For HoCrO₃, the band gap is approximately 3.29 eV.

LaPO₄ possesses a band gap of about 8.7 eV.

$E_g$(RbNdTa₂O₇) = 4.54 eV.

Ti0.993V0.007O2 and Hg(CNO)₂ have band gaps of 3.18 and 4.4 eV, respectively.

OV₃Zr₃ is a metal, with no band gap.